Take the band gap of BaGdCuSe₃ to be 1.96 eV. The band gap is 1.99 eV in Zn0.33Cd0.67Se, against 1.63 eV in Ba₂GaSe₄. It takes 1.2 eV to lift an electron across the band gap of Gd1.05Sc0.95Se3.